HgI2 (tetragonal)
Bandgap: 2.13 eV

BiBr0.5I0.5
Bandgap: 0.1 eV

RbI
Bandgap: 6.1 eV

Cs2TiI2Br4
Bandgap: 1.38 eV